BaSrInO3F is a wide-gap material. Its band gap is around 4.08 eV.

BaAl2O4 is an insulator whose band gap is about 5.8 eV.

HgO is a semiconductor. Its band gap is 2.2 eV.

Consider Sr0.98Ba0.02SnO3, which has a band gap of approximately 3.97 eV.